Laboratory data

Researchers measured YbNi2 (Fd-3m) and found that its formation enthalpy is -96 kJ/mol.

When Er0.88Yb0.12PO4 (I41/amd, 298 K) is measured, the formation enthalpy is -1980 kJ/mol.

Researchers measured GdPd3 (Pm-3m, powder) and found that its formation enthalpy is -319 kJ/mol.

Researchers measured Cu3SbSe3 (Pnma, at 298 K, by electromotive force measurements) and found that its formation enthalpy is -164 kJ/mol.

Researchers measured TlCuS2 (I-42d, 298 K) and found that its formation enthalpy is -99 kJ/mol.

Researchers measured MnO (Fm-3m, 298 K) and found that its formation enthalpy is -385 kJ/mol.

Researchers measured Fe(OH)2 (P-3m1) and found that its formation enthalpy is -583 kJ/mol.

Researchers measured Ni3Si2 (Cmc21) and found that its formation enthalpy is -228 kJ/mol.

When NdFeO3 (Pnma) is measured, the formation enthalpy is -1360 kJ/mol.

When Ag2Se (P212121, 298 K) is measured, the formation enthalpy is -43 kJ/mol.

Researchers measured AgNO2 (Imm2, at 298 K) and found that its formation enthalpy is -45 kJ/mol.

When Hg2Pt (P4/mmm) is measured, the formation enthalpy is -44 kJ/mol.

Researchers measured Mg6Pt (F-43m, powder, 298 K) and found that its formation enthalpy is -206 kJ/mol.

Researchers measured GaS (P63/mmc, 298 K) and found that its formation enthalpy is -210 kJ/mol.

When PtGe (Pnma) is measured, the formation enthalpy is -91 kJ/mol.

When CaAg (Cmcm, by solution calorimetry) is measured, the formation enthalpy is -56 kJ/mol.